ZnHg3S2Cl4 is a semiconductor. Its gap is around 2.65 eV. What is the gap of BaHgSnSe4? It is around 1.98 eV. HgMg2 has a gap of 0 eV. It is a metal. Hg4BiS2Cl5 is a semiconductor. Its gap is 2.52 eV. It takes around 2.9 eV to lift an electron across the gap of Cs2HgSe2. Consider HgCr2Se4, which has a gap of approximately 0.84 eV.